Table 3. Band-gap energy of some solids
Material	Eg (eV)
cesium iodate (CsIO₃)	4.2
Sn2SbS1.8Se0.2I3	1.6
Ag₃SI (β)	1.11
bismuth thioiodide	1.63